What is the forbidden gap of ThB? It has none, as it is a metal. The conduction band of ThSeO lies 1.65 eV above its valence band.